CuTeI is a semiconductor whose band gap is 1.4 eV. The band gap in InI3 (P21/c) amounts to 2.71 eV. HgI has a band gap of about 2.37 eV. For SbSI, the band gap is 1.84 eV. The band gap of SnSe0.87S0.1I0.03 is 0.93 eV. CuI possesses a band gap of 3.0 eV. For Tm(IO3)3, the band gap is 4.1 eV. For Tl4CdI6, E_g = 2.8 eV. What is the band gap of Mo6I2S6? It has none, as it is a metal. BiSI is characterized by a band gap of around 1.63 eV.